Some typical values of the band gap are 0 eV for La4As3, 0.2 eV for iron diarsenide, 0.7 eV for In3As1.989P1.011 and 0.56 eV for InAs0.81P0.19.